[lab-measured] ZrSiO4 (I41/amd, 296 K): Lattice constant c at a hydrostatic pressure of 8.465 GPa and room temperature, down from 5.98228 Å at ambient pressure: value = 5.9335 Å
[lab-measured] GaPO4 (P3121): Lattice constant a of quartz-type GaPO4 compressed to 6.80(7) GPa, down from 4.9043(7) Å at ambient pressure: value = 4.6421 Å
[lab-measured] MoN (P-6m2, powder): Lattice constant a of nitrogen-ordered P63mc MoN, made by high-pressure annealing of nitrogen-disordered MoN with the small WC-sized cell (a = 2.87 Å); the cell doubles along a and c on ordering: value = 5.7366 Å